In0.4Ga1.6HgSe4
Band gap: 1.99 eV

Tb4O4Se3
Band gap: 1.38 eV

YMo6Se8
Band gap: 0 eV

ErMo6Se8
Band gap: 0 eV

CrSbSe3
Band gap: 0.7 eV

Ga2Se3 (sphalerite)
Band gap: 1.98 eV